The conduction band of BAs lies about 1.82 eV above its valence band. The energy gap in Na0.35K0.65AsSe2 amounts to 2.01 eV.